The forbidden gap is 2.57 eV for SrTmCuS3, 1.63 eV for EuScCuS3, 3.7 eV for ZnCaOS, 2.91 eV for C20H6F12N2S2, 2.31 eV for AsI3(S8)3, 2.21 eV for Rb3Ta2AsS11, 2.32 eV for Ca2SnS4, 4.64 eV for Ba2In2Si3O10S, 4.2 eV for CaGa2S4 and 3.8 eV for CsYSiS4.